Measurements on GaMo3 (Pm-3n, 45 K) yield a unit cell of a = 4.938 Å, 15.05 Å³ per atom. Measurements on GeSe (Pnma) yield a unit cell of a = 10.82 Å, b = 3.85 Å, c = 4.4 Å, 22.91 Å³ per atom. By experiment, one obtains for C7H5O5 (P-1, 100 K) a unit cell of 9.08 Å³ per atom. Measurements on Bi14Rh3I9 (P-1, triclinic layered, kagome intermetallic layers with iodido-bismuthate chains) yield a unit cell of a = 9.166 Å, b = 15.836 Å, c = 14.298 Å.